The forbidden gap is 1.39 eV for CdTl2SnSe4, 1.75 eV for Cd0.89Mn0.11Te, 1.23 eV for Eu(CdP)2 and 2.56 eV for Ag2CdSiS4.